BaFe₂(PO₄)₂ possesses a forbidden gap of around 1.5 eV. BaRh₂ is a metal, with no forbidden gap.